FeP4 has a forbidden gap of around 0.32 eV. RuP4 has a forbidden gap of 0.38 eV. EuMn2P2 possesses a forbidden gap of 0.68 eV. The conduction band of Ag3PS4 lies approximately 2.43 eV above its valence band.